Table 8. Bandgap of some solids
Material	$E_g$ (eV)
SbI3(S8)3	2.52
Ga(IO3)3	3.94
IrI3	1.49
CsGeI3	1.6
CrI3	1.2
CsIO2F2	4.5
Cs3Bi2I6Br3	2.05
Sn2SbS1.8Se0.2I3	1.6
(NH4)2PtI6	1.36
Cs2NaYI6	3.65